The band gap is 2.4 eV for copper(II) tantalate, 0.12 eV for hexavanadium tridecaoxide (V6O13), 3.43 eV for strontium bismuth niobate (SrBi2Nb2O9), 2.95 eV for silver aluminum oxide, 1.47 eV for GaCuO2 (Pna21) and 1.2 eV for gadolinium manganite (GdMnO3).